Values from experiment

Task: give the experimental result for PrSb0.864Bi0.136Te (P4/nmm, 298 K).
Answer: unit cell a = 4.353 Å, c = 9.418 Å

Task: give the experimental result for Rb2U3MnO11 (R-3c, 296 K).
Answer: unit cell a = 6.841 Å, c = 37.552 Å, 14.92 Å³ per atom